Values from experiment

compound	value (experimental) [A^3]
LaNbO4 (I41/a, polycrystal, 99% dense, 295 K): Room-temperature unit-cell volume (four formula units) of the tetragonal scheelite phase with 30% of Nb replaced by As, which keeps it tetragonal at room temperature	332.4